Experimental results

formula, source, value [muB per transition-metal atom]
"Mn2AlB2 (Cmmm, 5 K): Net saturation moment at 5 K, averaged over Mn and Fe atoms, with 54% of the Mn replaced by Fe", lab-measured, 0.23
"Mn3Ga (P63/mmc, polycrystal, 5 K): Net saturation moment at 5 K, averaged over Mn and Fe atoms, of hexagonal Mn2.9Ga with Fe replacing 75% of the Mn (not Ga)", lab-measured, 1.91
"Mn3Ga (P63/mmc, polycrystal, 5 K): Net saturation moment at 5 K, averaged over Mn and Fe atoms, of hexagonal Mn2.9Ga with Fe replacing 20% of the Mn (not Ga)", lab-measured, 0.15